Take the band gap of KTiAsO₅ to be 3.29 eV. The conduction band of KLaTiO₄ lies 4.09 eV above its valence band.